Values from experiment

Experiment gives BaCrO4 (Pnma, at an unstated temperature) an optical gap of 2.63 eV.

Experiments find that CsCdCl3 (P63/mmc, nanostructure, hexagonal perovskite, diffuse reflectance UV-vis) has an optical gap of 5.13 eV.

Experiments find that LiGaS2 (Pna21, at 80 K, from a Tauc plot of absorption, on a single crystal) has an optical gap of 4.02 eV.

Experiments find that Ca0.97La0.03SnO3 (Pnma, film, transmission and reflection) has an optical gap of 4.64 eV.